Laboratory data

H2V3O8 (Pnma, powder, orthorhombic Pnam, Pnam setting, 300 K) | experimental | unit cell a = 16.865 Å, b = 9.329 Å
ZnSnN2 (Pna21, film) | experimental | unit cell a = 5.954 Å
C3H3I (P-1, 262 K) | experimental | unit cell 13.91 Å³ per atom
C14H8Fe2N6O4S4 (P-1, 273 K) | experimental | unit cell a = 7.395 Å, b = 8.274 Å, c = 9.153 Å
Ba2MnZn2As2O2 (I4/mmm) | experimental | unit cell a = 4.234 Å
Zn0.922Mg0.078O (P63mc) | experimental | unit cell a = 3.249 Å, c = 5.2 Å
BaTiO3 (P4mm) | experimental | unit cell a = 4 Å, c = 4.018 Å, 12.86 Å³ per atom
Cs3GaF6 (Fddd, 299 K) | experimental | unit cell a = 13.176 Å, b = 18.752 Å, c = 39.488 Å
LaCuS0.25Se0.75O (P4/nmm) | experimental | unit cell a = 4.052 Å, c = 8.733 Å
RbCdZrF7 (Cmcm) | experimental | unit cell c = 8.42 Å
VAgP2Se6 (C2) | experimental | unit cell 23.35 Å³ per atom
RbAgSe4 (P212121) | experimental | unit cell a = 5.809 Å, b = 8.927 Å, c = 13.435 Å
CuTe (Pmmn) | experimental | unit cell a = 3.149 Å, b = 4.086 Å, c = 6.946 Å
LiCa3OsO6 (R-3c, 290 K) | experimental | unit cell a = 9.274 Å, c = 10.78 Å, 12.17 Å³ per atom
BaFeO3 (Pm-3m, film) | experimental | unit cell a = 3.99 Å
C10H28Br4N2Pb (P21/c, 100 K) | experimental | unit cell 10.93 Å³ per atom